| Compound | E_g (eV) |
|---|---|
| CuB2O4 | 4.0 |
| B2S3 | 3.7 |